Consider tin(II) chloride (SnCl2), which has a band gap of approximately 3.9 eV. Hg3Te2UCl6 has a band gap of 2.6 eV. E_g(CsSnBr2Cl) = 2.1 eV. It takes about 2.24 eV to lift an electron across the band gap of Bi4Cl3IO4. It takes 3.74 eV to lift an electron across the band gap of Cs5Cu3Cl6I2. RhSeCl's band gap is 1.4 eV. PbVO3Cl is a semiconductor whose band gap is 2.25 eV. Consider LaBi2ClO4, which has a band gap of about 2.79 eV. Cesium europium trichloride is known to have a band gap of approximately 2.91 eV. The conduction band of TlHgCl3 lies 2.74 eV above its valence band.